MgO (Fm-3m, polycrystal, 293 K) | experimental | linear thermal expansion coefficient 11 10⁻⁶/K
Ca2NiN2 (I4/mmm, powder, in the basal plane, 293 to 873 K) | experimental | linear thermal expansion coefficient 18 10⁻⁶/K
Nb4AlC3 (P63/mmc, polycrystal, in the basal plane, 298 to 873 K) | experimental | linear thermal expansion coefficient 7 10⁻⁶/K
Fe2N0.650C0.270 (P-31m, in the basal plane, 295 to 573 K) | experimental | linear thermal expansion coefficient 18.4 10⁻⁶/K
ZrSiO4 (I41/amd, in the basal plane, 304 to 1158 K) | experimental | linear thermal expansion coefficient 3.05 10⁻⁶/K
Mg2SiO4 (Imma, powder, 293 K) | experimental | linear thermal expansion coefficient 6.87 10⁻⁶/K
Zn (P63/mmc, along c, 253 to 293 K) | experimental | linear thermal expansion coefficient 64.3 10⁻⁶/K
Ti3GeC2 (P63/mmc, powder, in the basal plane, 298 to 1073 K) | experimental | linear thermal expansion coefficient 8.1 10⁻⁶/K